Experimental results

Experiment gives Pb0.985Nd0.01Mo0.985W0.015O4 (I41/a, doped, scheelite, 293 K) a unit cell of a = 5.436 Å, c = 12.107 Å.

Experiments find that Sb4Cl2O5 (P21/c, 293 K) has a unit cell of 19.36 Å³ per atom.

Experiment gives C6H11O8N12 (P-1, 100 K) a unit cell of 10.17 Å³ per atom.

Experiments find that Li2BeSiO4 (Pc) has a unit cell of b = 4.944 Å.

Experiment gives Mn4Nb2O9 (P-3c1) a unit cell of a = 5.329 Å, c = 14.315 Å, 11.74 Å³ per atom.

Experiment gives CaSeO4 (P21/c) a unit cell of b = 7.086 Å.

Experiments find that RbAgF3 (I4/mcm, powder, tetragonal distorted perovskite, 300 K) has a unit cell of a = 6.339 Å, c = 8.437 Å.

Experiments find that Na3.4Zr2Si2.4P0.6O12 (C2/c, powder, monoclinic NASICON, C2/c setting, 298 K) has a unit cell of a = 15.684 Å, b = 9.049 Å, c = 9.232 Å.